Values from experiment

Task: give the experimental result for NiO (R-3m, film, optical transmittance).
Answer: band gap 3.69 eV

Task: give the experimental result for NiO (Fm-3m, ceramic, rock salt, diffuse reflectance spectroscopy).
Answer: band gap 4.1 eV

Q: What band gap has been measured for TiFe2O5 (Cmcm, diffuse reflectance)?
A: 1.81 eV.

Task: give the experimental result for Ga2O3 (C2/m, film, beta, monoclinic, XPS energy-loss onset).
Answer: band gap 4.84 eV

Q: What band gap has been measured for CuTaN2 (R-3m, powder, delafossite, diffuse reflectance)?
A: 1.5 eV.

Q: What band gap has been measured for Zn0.99Bi0.01O (P63mc, film, optical transmittance and reflectance)?
A: 3.28 eV.

Q: What band gap has been measured for WSe2 (P63/mmc, monolayer, single layer, scanning tunnelling spectroscopy, 77 K)?
A: 2.08 eV.

Task: give the experimental result for GaAs0.94Sb0.06 (F-43m, film, Near-band-edge photoluminescence peak (carriers localised by about 5 meV), 10 K).
Answer: band gap 1.4 eV

Q: What band gap has been measured for SnS2 (P-3m1, nanostructure, hexagonal layered, optical absorption)?
A: 2.1 eV.

Q: What band gap has been measured for K2Zn3Se4 (P2/c, powder, diffuse reflectance)?
A: 2.97 eV.

Q: What band gap has been measured for Rb2Sn4S9 (P212121, powder, UV-visible absorption edge)?
A: 2.56 eV.

Q: What band gap has been measured for PbSe (Fm-3m, film, rock salt, FTIR transmission, 300 K)?
A: 0.28 eV.